The band gap is 2.35 eV in LaFS0.51Se0.49, against 1.6 eV in LaTmS3.

CuSbPbS1.5Se1.5 has a band gap of 1.06 eV.

$E_g$(SrCdSnS4) = 2.05 eV.